TlNi₂Se₂ is a metal ($E_g$ = 0 eV). What is the bandgap of Tb₄Ti(SeO)₄? It is 0.33 eV. In1.6Ga0.4HgSe4 has a bandgap of 1.69 eV. The accepted value for the bandgap of BaGa₄Se₇ is approximately 2.64 eV.